Experimental results

[experimental] LaOBr (P4/nmm, from the absorption and Stokes shift): Ce3+ emission energy = 3.04 eV
[experimental] GdAlO3 (Pnma, as the absorption less the Stokes shift): Ce3+ emission energy = 3.72 eV
[experimental] BrGdO (P4/nmm, from the absorption and Stokes shift): Ce3+ emission energy = 3.08 eV